Rb1.56Ni0.78Ti7.22O16 is known to have a gap of 2.45 eV.

Ti₄AlN₃ is a metallic conductor, and has no gap.

Ti₃S has no gap: it is a metal.

Sm₂Ti₂S₂O₅ has a 2.0 eV gap.

The valence and conduction bands of Rb₂TiCu₂S₄ are separated by around 2.19 eV.

Cu₃TiO₄ is known to have a gap of about 2.15 eV.